| Material | Eg (eV) |
|---|---|
| hafnium(IV) nitride (Hf3N4) | 1.8 |
| hafnium(IV) selenide (HfSe2) | 1.13 |
| HfZn2 | 0 |
| RbHfCuSe3 | 1.2 |